Reported measurements

Researchers measured Cu2ZnSnS4 (I-4, roughly, for the disordering of Cu and Zn, from the Seebeck coefficient, on a polycrystal) and found that its order-disorder temperature is 530 K.

Researchers measured FeCo (Pm-3m) and found that its order-disorder temperature is 1003 K.